Some typical values of the bandgap are 1.23 eV for AISe (AgInSe2), 5.15 eV for indium trihydroxide (In(OH)3), 0.64 eV for hexaindium heptasulfide (In6S7), 3.23 eV for Rb2InP2S7, 2.41 eV for Ba3ScInO5Cu2S2 and 3.82 eV for Ga1.2In0.8O3.